TaIrSn has a wider band gap (2.4 eV) than Ir3Si5 (1.2 eV). For Nb0.6Ir0.4, the band gap is zero. For iridium diarsenide, the band gap is about 1.0 eV. The valence and conduction bands of Ga0.878In0.122As0.113Sb0.887 are separated by 0.58 eV. Lithium indate exhibits a band gap of approximately 4.0 eV.